Gap
- Tl4GeSe4: 1.6 eV
- GeS0.63Se0.37: 1.42 eV
- Li4MgGe2S7: 4.12 eV
- TaIrGe: 1.64 eV
- Cs2MgGe3Se8: 2.04 eV
- Ge2Ir2La: 0 eV